Some typical values of the bandgap are 0 eV for CuRh2Se4, 0 eV for La2Rh3Ge5, 0 eV for LuRh2, 0 eV for Ce2Ge5Rh3, 0 eV for Nb3Rh and 1.6 eV for lanthanum rhodate (LaRhO3).